Some typical values of the band-gap energy are 2.62 eV for Li₂MgSnSe₄, 4.76 eV for Zn0.4Mg0.6WO4, 3.44 eV for Ca0.98Mg0.02TiO3 and 8.8 eV for magnesium metasilicate.